The band gap of bismuth(III) iodide (1.7 eV) is narrower than that of Tl₆SI₄ (2.04 eV). The band gap in Cs₂SnI₂Cl₂ amounts to approximately 2.62 eV. Pb3.0SBr2.6I1.5 possesses a band gap of 2.33 eV. For NaAu(IO₃)₄, the band gap is around 2.6 eV. The accepted value for the band gap of rhodium triiodide is about 1.2 eV. The band gap in cobalt iodate amounts to about 3.7 eV. HgI₂ (tetragonal) is known to have a band gap of 2.13 eV. Hg₃AsSe₄I's band gap is 2.13 eV. Consider zirconium diiodide (ZrI₂), which has a band gap of around 0.1 eV.